| Material | $E_g$ (eV) |
|---|---|
| CsPbBr₂Cl | 2.57 |
| CsPb2Cl0.93Br4.07 | 3.88 |